Forbidden gap
- Cs2Sb2Sn3S10: 2.34 eV
- Sb0.4Bi0.6SeI: 1.34 eV
- LaCrSb3: 0 eV
- PrOs4Sb12: 0 eV
- Gd2InSbO7: 2.9 eV
- CuSbS2: 1.5 eV
- Ca3AlSb3: 0.65 eV
- RbSb: 0.88 eV
- ZrIrSb: 1.9 eV
- V3Sb2: 0 eV